Some typical values of the forbidden gap are 1.95 eV for BaGa2SnSe6, 3.85 eV for CaSe, 1.79 eV for SnS1.62Se0.38 and 1.99 eV for Zn0.33Cd0.67Se.